What is the gap of Ca2InN? It has none, as it is a metal.

AgInSe2 is characterized by a gap of approximately 1.23 eV.

TlInSe2 is known to have a gap of around 1.21 eV.

InSb2S4Cl is characterized by a gap of around 1.8 eV.

The gap of In0.7Ga0.3As is 0.58 eV.

Sr2InSbO6 is a wide-gap material. Its gap is 4.2 eV.

It takes 1.89 eV to lift an electron across the gap of In0.8Ga1.2HgSe4.

The conduction band of CdAlInS4 lies 3.2 eV above its valence band.

For In4Te3, the gap is 0.48 eV.

The gap of Zn3In2S6 is around 2.81 eV.